Gap
- EuC4O4: 2.64 eV
- W2C: 0 eV
- C6H6: 8.0 eV
- AgH3C4IN: 2.92 eV